Experimental results

NbSe2 (P63/mmc): Hydrostatic pressure above which the charge-density-wave order of 2H-NbSe2 is gone at about 3 K, from the collapse of its Raman amplitude mode and the associated Higgs mode by measurement -> value 4 GPa
EuNiO3 (Pnma, powder, distorted perovskite): insulator to metal, from earlier resistance data by measurement -> value 6 GPa
BRu (P-6m2): Zero-pressure bulk modulus B0 = -V dP/dV, the resistance of the cell volume to pressure: lower end of the experimental range 261-275 GPa quoted from one study (with B' between 4 and 5.2) by measurement -> value 261 GPa
Bi2Te3 (R-3m, rhombohedral to monoclinic): onset of bulk superconductivity, coinciding with the R-3m to C2/m structural transition known from earlier x-ray diffraction by measurement -> value 7 GPa
MgMn2O4 (I41/amd, powder, tetragonal spinel): tetragonal spinel to orthorhombic CaMn2O4-type, inversion 0.2; last pressure indexed as tetragonal by measurement -> value 15.6 GPa
K (Im-3m): Hydrostatic pressure (uniform compression, not biaxial strain) at which K transforms from bcc to fcc at room temperature by measurement -> value 11.6 GPa
Si3N4 (P63/m): Zero-pressure bulk modulus K0 = -V dP/dV of beta-Si3N4 at room temperature, fitted to the fall in cell volume under quasi-hydrostatic pressures of 5 to 34 GPa (with K0' = 4.0; uncertainty 5 GPa) by measurement -> value 270 GPa
AlHO2 (Pmn21, powder): Axial modulus K0 of the 4.72 A screw axis (a in P21nm, c in standard Pmn21) in the 74% deuterated crystal, from a second-order Birch-Murnaghan fit to the cube of its length over 0 to 9.2 GPa; the linear compressibility is 1/(3 K0) by measurement -> value 150.5 GPa
SiO2 (P42/mnm): Zero-pressure axial modulus of the a axis of stishovite, -a^3 dP/d(a^3) (one third of the inverse linear compressibility), from a third-order Birch-Murnaghan fit to a^3 up to about 60 GPa with a refined pressure derivative of 5.48 by measurement -> value 250.9 GPa
PdSe2 (Pbca, powder, 295 K): Pressure at which the cubic pyrite phase (Pa-3) first appears on compressing orthorhombic Pbca PdSe2 at room temperature; the two phases coexist up to about 7 GPa by measurement -> value 4.8 GPa
Li2S (Fm-3m, powder, 298 K): Pressure at which cubic antifluorite Li2S transforms reversibly to the orthorhombic anticotunnite-type (Pnma) phase, on increasing pressure at 298 K (approximate) by measurement -> value 12 GPa
TlInTe2 (I4/mcm, powder): Hydrostatic pressure at which the axial ratio c/a against pressure changes slope, with no change of space group (a shrinks faster than c), room temperature by measurement -> value 6 GPa
Co (Fm-3m, 298 K): Elastic constant c12 of cobalt in the hcp structure (hexagonal axes) at 298 K; fcc cobalt has c12 = 160 GPa in cubic axes by measurement -> value 165 GPa
GaAs (F-43m, 300 K): Equilibrium hydrostatic pressure of the transition from zinc-blende GaAs-I to orthorhombic GaAs-II at 300 K (±1.5 GPa), bracketed from runs with rising and falling pressure; on compression the new structure is seen only several GPa higher by measurement -> value 12 GPa
In2O3 (Ia-3, powder): Pressure above which cubic bixbyite In2O3 starts to transform to the orthorhombic Rh2O3-II (Pbcn) phase on room-temperature compression in helium; a kinetically delayed onset, not the equilibrium boundary, complete above 46 GPa by measurement -> value 35.1 GPa
NaCl (Fm-3m, powder): Pressure at which rocksalt NaCl begins to transform to the CsCl type on rapid compression (up to 76 GPa/s, unheated); the transition is complete at 34.2 GPa by measurement -> value 28.8 GPa
HgF2 (Fm-3m, powder): Pressure near which cubic fluorite HgF2 (Fm-3m) transforms, on compression, to the orthorhombic cotunnite-type phase, which then persists to 63 GPa by measurement -> value 4.7 GPa
ZrH2 (I4/mmm, powder, 295 K): Zero-pressure bulk modulus K0 from a Birch-Murnaghan fit of volume against pressure up to 36.0 GPa at room temperature, with K0' fixed at 4.11 by measurement -> value 160 GPa
Sr(FeAs)2 (I4/mmm, powder, 295 K): Hydrostatic pressure (±1 GPa) at which SrFe2As2 changes isostructurally from the tetragonal to the collapsed tetragonal phase at room temperature, with c dropping sharply by measurement -> value 10 GPa
InP (F-43m, 295 K): Pressure at which zinc-blende InP transforms to the rocksalt structure on compression at room temperature by measurement -> value 10.8 GPa
BaF2 (Fm-3m, powder): Bulk modulus of BaF2 after the change from fluorite to the hexagonal P63/mmc (Ni2In-type) phase, extrapolated to zero pressure (the phase's own value, not a difference; the source lists 56.9 GPa for fluorite BaF2) by measurement -> value 67 GPa
PtSe2 (P-3m1): Approximate pressure at which both the electrical resistance and the Raman linewidths of compressed PtSe2 show anomalies, ascribed to the type-II Dirac points vanishing and type-I points appearing by measurement -> value 10 GPa
PbSe (Fm-3m, powder, 150 K): Phase stability: pressure at which rock-salt PbSe begins to transform to the orthorhombic high-pressure phase (PbSe-II) on compression at 150 K, from the first appearance of its Bragg peaks by measurement -> value 4.18 GPa
VB (Cmcm, powder): Volume response of orthorhombic VB to pressure (all-round compression, not biaxial strain), given as the bulk modulus -V dP/dV from X-ray diffraction up to 37.5 GPa; positive means the cell shrinks as pressure rises. Uncertainty 5 GPa. The a axis shrinks most and the b axis least, with no phase transition by measurement -> value 301 GPa